For PbClF, the band gap is 5.2 eV. What is the band gap of RbPb₂Cl₅? It is 4.83 eV. The band gap in CsPbBr2.7Cl0.3 amounts to around 2.36 eV. CsPbBr0.9Cl2.1 is characterized by a band gap of 2.72 eV. E_g(AgPbBiTe₃) = 0.28 eV. Pb₂GeS₄ is a semiconductor. Its band gap is approximately 2.29 eV.